Experimental results

According to lab measurements, C5H7MgO7 (P-1, 295 K) has a unit cell of 9.0 Å³ per atom.
According to lab measurements, CrMn4SiB2 (I4/mcm) has a unit cell of a = 5.61 Å, c = 10.42 Å.